LaOBiS2 has a wider energy gap (1.0 eV) than PbTe0.45Se0.35S0.2 (0.34 eV).